MgTiO3
Band gap: 3.7 eV

CsZn0.25W1.75O6
Band gap: 3.5 eV

Y4Ti(SeO)4
Band gap: 0.32 eV

InGaZn9O12
Band gap: 3.02 eV

LiBi4Nb3O14
Band gap: 3.0 eV

Ca2MgSi2O7
Band gap: 7.0 eV

GdV2BiO8
Band gap: 2.6 eV

La2O3
Band gap: 6.0 eV

V2O3
Band gap: 0.6 eV

Ba8Al2IrO14
Band gap: 0.7 eV